For Kr, $E_g$ = 11.61 eV.

The energy gap of KSrCO3F is 6.36 eV.